Reported measurements

- CaZrSi2O7 (C2, at 589 nm, middle principal value): refractive index (experimental) 1.736
- Ta0.96Nb1.04B2O8 (I41/amd): refractive index (experimental) 2.3